magnesium antimonide
Band gap: 0.82 eV

Mg(ScSe2)2
Band gap: 2.3 eV

dimagnesium germanide (Mg2Ge)
Band gap: 0.54 eV

barium magnesium tetrafluoride (BaMgF4)
Band gap: 9.5 eV